PtCoO2 is a metal (E_g = 0 eV).

CePtAl3 is a metallic conductor, and has no band gap.

What is the band gap of Pt2Y3? It has none, as it is a metal.

V3Pt is metallic, so its band gap is 0 eV.

For PrSi, the band gap is zero.

The accepted value for the band gap of Pr2TeO6 is 3.7 eV.